Palladium disulfide has a bandgap of 0.7 eV. Cu3Pd has no bandgap: it is a metal. The bandgap of TaPdTe5 is 0 eV, as it is metallic. As3Pd5 has a bandgap of 0 eV. It is a metal.